formula, source, unit cell
Ca2Si3Ag (Fmmm), experimental, "a = 8.315 Å, b = 8.646 Å, c = 14.391 Å, 21.55 Å³ per atom"